Reported measurements

## Cr (Im-3m): Néel temperature (commensurate antiferromagnetic order) of Cr with 15.3 at.% Fe, lowered from 311 K in pure Cr
Experimental results
value: 49 K

## NbB2 (P6/mmm): Superconducting transition temperature (diamagnetic onset) with about 15% of Nb sites vacant (refined B/Nb = 2.34); stoichiometric NbB2 showed no superconductivity down to 2 K
Experimental results
value: 9.8 K

## CuGeO3 (Pmma): Néel temperature of the antiferromagnetic order induced in CuGeO3 by replacing 4.7% of the Cu (not Ge) with Zn
Experimental results
value: 4.3 K

## BaTiO3 (R3m, powder): Ferroelectric Curie temperature (tetragonal to cubic paraelectric) of BaTiO3 with no Hf (x = 0), the reference of a Hf-for-Ti series
Experimental results
value: 385 K

## Ca(FeAs)2 (I4/mmm): Approximate tetragonal-orthorhombic structural transition temperature of CaFe2-xNixAs2 with x = 0.053 (2.65% of Fe replaced by Ni); 172 K when undoped, and no transition at x = 0.060
Experimental results
value: 80 K

## Cu2Te2Cl2O5 (P-4, powder): Néel temperature (incommensurate helical antiferromagnetic order) of undoped Cu2Te2O5Cl2, the reference for the Br-substituted samples
Experimental results
value: 18.2 K

## VSb2O5 (C2/c, powder): Antiferromagnetic exchange constant J/k between neighbouring V4+ spins (S = 1/2) along the chains parallel to c, from a uniform Heisenberg-chain fit to the susceptibility (H = J sum of Si.Sj, positive J favours antiparallel spins; uncertainty 5 K)
Experimental results
value: 245 K

## CuGeO3 (Pmma): Approximate Néel temperature of the antiferromagnetic order (moments along the Cu chains) induced in CuGeO3 by replacing 2.4% of the Cu (not Ge) with Zn
Experimental results
value: 4.4 K

## FeCu2SnSe4 (I-42m): Curie–Weiss temperature θ (negative means net antiferromagnetic exchange) with all Fe replaced by Mn (x = 1, Cu2MnSnSe4); it is −200 K in unsubstituted Cu2FeSnSe4
Experimental results
value: -25 K

## CeRuPO (P4/nmm): Neel temperature (pressure-induced antiferromagnetic order) under 1.01 GPa of hydrostatic pressure; at ambient pressure the crystal is ferromagnetic below 14 K
Experimental results
value: 10.44 K

## SrCuO2 (Cmcm): Antiferromagnetic Cu-O-Cu superexchange J/kB along the chains (positive = antiferromagnetic) with 1% of Cu replaced by Pd, from a fit to the magnetic susceptibility: 1700 ± 200 K, against 2009 ± 200 K in undoped SrCuO2, a weak decrease comparable to the uncertainties
Experimental results
value: 1700 K

## LiNbO3 (R3c): Ferroelectric Curie temperature of LiNb0.36Ta0.64O3 (64% of Nb replaced by Ta)
Experimental results
value: 1092 K

## Fe5Si3 (P63/mcm): Approximate ferromagnetic Curie temperature of Fe5Si3 with no Mn, the end member of the Mn-substituted series
Experimental results
value: 370 K

## TbAl2 (Fd-3m, polycrystal): Temperature of the peak in magnetic entropy change (field changes up to 2 T; not a zero-field freezing temperature), which the authors associate with the spin-glass to paramagnet transition, in Tb0.25Y0.75Al2 (75% of the Tb replaced by Y); it falls as Y is added
Experimental results
value: 14 K

## Mn3ZnC (Pm-3m): Néel temperature (antiferromagnetic to paramagnetic) of Mn3ZnN, the x = 1 end of Mn3ZnC1-xNx in which all C is replaced by N
Experimental results
value: 185 K

## ZrB2 (P6/mmm, polycrystal): Superconducting transition temperature with 4% of the Zr replaced by V (Zr0.96V0.04B2), the highest in the series; undoped ZrB2 does not superconduct
Experimental results
value: 8.7 K

## Mn3Sn (P63/mmc, polycrystal): Curie temperature (ferromagnetic to paramagnetic) of Mn1.6Fe1.4Sn, with 46.7% of the Mn replaced by Fe
Experimental results
value: 394 K

## Sr(CoAs)2 (I4/mmm): Néel temperature of the antiferromagnetic order induced by replacing 25% of Co with Ni (undoped SrCo2As2 does not order)
Experimental results
value: 3.08 K

## SrFeO3 (Pm-3m, powder): Approximate temperature of long-range G-type antiferromagnetic ordering in cubic SrFe0.75Cr0.25O2.525, which has 25% of the Fe replaced by Cr and also about one oxygen site in six vacant (not the oxygen-stoichiometric perovskite)
Experimental results
value: 565 K

## YbP (Fm-3m, polycrystal): Néel temperature of YbP with 16% of its P sites vacant (YbP0.84), below which the Yb moments order antiferromagnetically, fcc type II, by a first-order transition
Experimental results
value: 0.64 K

## SnO (P4/nmm, powder): Curie-Weiss temperature theta of the Fe spins in SnO with 1% of Sn nominally replaced by Fe (0.79% by PIXE), from chi = chi0 + C/(T + theta); positive theta means antiferromagnetic Fe-Fe interaction. The sample stays paramagnetic, so this is not an ordering temperature
Experimental results
value: 4.17 K

## BaTiO3 (Amm2, powder): Temperature of the transition from the rhombohedral ferroelectric to the orthorhombic ferroelectric phase, on heating, of BaTiO3 with 5% of the Ba replaced by Pb; Pb lowers it from the 206 K measured for undoped BaTiO3 in the same work
Experimental results
value: 165 K

## Ag2Se (P212121, polycrystal): Lower end of the narrow range (407 to 410 K) within which the orthorhombic-to-cubic (superionic) transition temperature stays as Te replaces Se in orthorhombic Ag2Se1-xTex (x from 0 up to about 0.7). It is the temperature itself, not a shift; the text gives no value for each x
Experimental results
value: 407 K

## CeIn5Rh (P4/mmm): Onset temperature of the commensurate (1/2, 1/2, 1/2) antiferromagnetic order, which coexists with the helical order, with 43% of Rh replaced by Co
Experimental results
value: 2.7 K